Reported measurements

NaCdSb (Pnma, ceramic) by measurement -> transverse speed of sound 1.564 km/s
Gd2Zr2O7 (Fm-3m, 98.25% dense) by measurement -> transverse speed of sound 3.371 km/s
Pr (P63/mmc) by measurement -> transverse speed of sound 1.51 km/s
Yb (Fm-3m) by measurement -> transverse speed of sound 1.12 km/s
Na2Ga6Te10 (R32, at 298 K, by ultrasound, on a polycrystal) by measurement -> transverse speed of sound 1.67 km/s
TiB1.97 (P6/mmm) by measurement -> transverse speed of sound 7.66 km/s
Na0.968Ca0.032Al0.968Mg0.032Si2O6 (C2/c) by measurement -> transverse speed of sound 5.06 km/s
Cr2Se3 (R-3, polycrystal) by measurement -> transverse speed of sound 2.5 km/s
SnGa6Te10 (P3221, ceramic, 95% dense, filled beta-Mn type, SnAl6Te10 type, 298 K) by measurement -> transverse speed of sound 1.64 km/s
Al (Fm-3m, fcc) by measurement -> transverse speed of sound 3.116 km/s
Cu2MnHf3S8 (Fd-3m, ceramic, 95% dense, thiospinel, 298 K) by measurement -> transverse speed of sound 2.209 km/s
Ti3AlCN (P63/mmc, 99% dense) by measurement -> transverse speed of sound 5.514 km/s
Ca3AlSb3 (Pnma, polycrystal, 300 K) by measurement -> transverse speed of sound 2.44 km/s
LuNi0.92Co0.08Sb (F-43m, 295 K) by measurement -> transverse speed of sound 2.6 km/s
Co (P63/mmc, 298 K) by measurement -> transverse speed of sound 3.049 km/s
LiI (Fm-3m) by measurement -> transverse speed of sound 1.608 km/s
Zr (P6/mmm, polycrystal) by measurement -> transverse speed of sound 2.616 km/s
ZrFe2 (Fd-3m, polycrystal, 99.1% dense) by measurement -> transverse speed of sound 3.142 km/s
Fe0.91Ni0.09 (Im-3m, 300 K) by measurement -> transverse speed of sound 2.93 km/s